Mo6Se8
Band gap: 0 eV

calcium selenide (CaSe)
Band gap: 3.85 eV

Pb0.94Ge0.06Se
Band gap: 0.28 eV

CdIn2Se2S2
Band gap: 1.95 eV